Measured properties

- Ti2Cu3 (P4/nmm): unit cell (lab-measured) a = 3.13 Å, c = 13.95 Å, 13.67 Å³ per atom
- Pr2Fe17 (R-3m): unit cell (lab-measured) a = 8.584 Å, c = 12.462 Å, 13.95 Å³ per atom